Some typical values of the band gap are 1.65 eV for europium sulphide (EuS) and 1.42 eV for GeS0.63Se0.37.